Laboratory data

La2CoIr0.75Ti0.25O6 (P21/c, 295 K) | experimental | unit cell a = 5.579 Å, b = 5.642 Å